| Compound | Eg (eV) |
|---|---|
| CsAu(IO3)4 | 2.6 |
| Bi4Br3IO4 | 2.02 |
| Tl4CdI6 | 2.8 |
| Sn2SbS2I3 | 1.5 |